Reported measurements

formula, source, value [Co fraction x in Ca(Fe(1-x)Co(x))2As2]
Ca(FeAs)2 (I4/mmm): Fraction of Fe replaced by Co at which the antiferromagnetic and orthorhombic transition of CaFe2As2 (170 K undoped) is completely suppressed, experimental, 0.054